Cs₂PtBr₆ is a semiconductor. Its band gap is approximately 1.88 eV.

CsCu₂Br₃ is characterized by a band gap of around 3.89 eV.

The accepted value for the band gap of CsCdDySe₃ is 2.57 eV.

C₈Cs has a band gap of 0 eV. It is a metal.

The valence and conduction bands of CsBr are separated by around 7.3 eV.

CsZnAgS₂ has a band gap of 2.12 eV.

Consider CsSnIBr₂, which has a band gap of 1.65 eV.

Take the band gap of CsYbZnS₃ to be 2.61 eV.

Cs3Bi0.4Sb1.6Br9 has a 2.47 eV band gap.

CsEuBr₃ has a band gap of around 2.9 eV.